Copper zinc silicon sulfide (Cu2ZnSiS4) (E_g = 3.04 eV) is a wide-gap material. Take the band gap of Ag3CuS2 to be 1.05 eV. With a band gap of about 2.8 eV, LaOCuSe is a semiconductor. The accepted value for the band gap of CuGa0.95In0.05Se2 is 1.65 eV. Copper cobaltite is a semiconductor with a band gap of 1.38 eV. The conduction band of CuBiS2 lies around 1.65 eV above its valence band. Cu0.68Ga0.64Ge0.35S2 is characterized by a band gap of approximately 2.3 eV. Ba(CuSe)2 is a semiconductor whose band gap is 1.63 eV. CsCuPSe3's band gap is approximately 2.44 eV. E_g(copper diphosphide) = 1.55 eV.